Laboratory data

compound	unit cell (lab-measured)
Ca2SiO4 (P21/c)	a = 5.48 Å
C2N2Se3 (Pnma, 125 K)	a = 10.054 Å, b = 13.332 Å, c = 4.454 Å, 21.32 Å³ per atom
CsAgPSe3 (P21/c, 296 K)	a = 6.807 Å, b = 12.517 Å
NaZnP3O9 (I-43d)	a = 14.58 Å, 13.84 Å³ per atom
PuPt3 (Pm-3m, powder)	a = 4.105 Å
SiSe2 (Ibam)	c = 5.851 Å
NaYbB4H16 (Cmcm, 293 K)	a = 8.438 Å, b = 12.057 Å, c = 9.057 Å, 10.47 Å³ per atom
YbSn3 (Pm-3m)	a = 4.683 Å, 25.68 Å³ per atom
CeAlGa (P6/mmm)	a = 4.378 Å, c = 4.329 Å
EuIn4Au2 (Pnma, 293 K)	a = 18.599 Å, b = 4.662 Å, c = 7.467 Å, 23.12 Å³ per atom
Sb2Te3 (R-3m, rhombohedral layered (R-3m), hexagonal cell)	a = 4.264 Å
CeH14Cl3O7 (P-1, 120 K)	10.74 Å³ per atom
TlH3C6Cl2O (I41/a, 273 K)	a = 17.376 Å, c = 10.304 Å, 14.96 Å³ per atom
C4H11I3N (P-1, 100 K)	13.78 Å³ per atom
K2AuSb (Cmcm, powder)	c = 6.5 Å
HfAu0.61Al1.39 (P63/mmc, MgNi2-type Laves phase)	a = 5.276 Å, c = 17.12 Å